It takes around 2.88 eV to lift an electron across the band gap of Cs3Sb0.48Bi1.52Cl9. Take the band gap of KPbBiSe3 to be 0.58 eV. For bismuth thiobromide (BiSBr), the band gap is around 1.88 eV. Bi2Pb has a band gap of 0 eV. It is a metal.